LuFeO3
Band gap: 2.06 eV

PbFe0.5Nb0.5O3
Band gap: 2.67 eV

SmFeO3
Band gap: 2.06 eV

TaFeSb
Band gap: 0.53 eV